CsSnCl3
Energy gap: 2.8 eV

PbVO3Cl
Energy gap: 2.25 eV

LaCl3
Energy gap: 7.0 eV

Cs2NaFeCl6
Energy gap: 2.07 eV